For Zn₂NCl, the band gap is around 3.21 eV.

$E_g$(C₂H₈CdI₂N₄S₂) = 3.83 eV.

Consider CH₄N₂O, which has a band gap of 6.18 eV.

V₃AsN is a metal ($E_g$ = 0 eV).

Na₂FeH₄C₅(N₂O)₃ is a semiconductor. Its band gap is around 2.45 eV.

MgMo₆S₈ is a metal ($E_g$ = 0 eV).